Values from experiment

Fe2.63Al0.18O4 (Fd-3m) by measurement -> unit cell a = 8.358 Å